Laboratory data

compound, source, elastic constant C13 [GPa]
NaAlSi3O8 (P-1), experimental, 30.4
GaPO4 (P3121), experimental, 24.9
"MgF2 (P42/mnm, 300 K)", experimental, 64.17
LaAlO3 (R-3c), experimental, 93
"Ca3TaGa3Si2O14 (P321, 296 K)", experimental, 77.6
"As (R-3m, 295 K)", experimental, 62.3
"Sc (P63/mmc, 300 K)", experimental, 29.5
"Bi (R-3m, 4.2 K)", experimental, 25.4